Pb is a metal, with no band gap. RhP2's band gap is about 1.0 eV. CuGe2P3 is known to have a band gap of about 0.9 eV. MoP2 is a metal ($E_g$ = 0 eV).